For Pb₂Nb₂Se₄O₁₅, $E_g$ = 3.15 eV. Nb₂Sn₂O₇ is characterized by a band gap of approximately 2.3 eV. PMN is characterized by a band gap of 3.41 eV. How wide is the band gap in holmium orthoniobate (HoNbO₄)? It's about 4.93 eV. The band gap of NbBe₂ is 0 eV, as it is metallic. Nb₂Ru₃ is a metallic conductor, and has no band gap.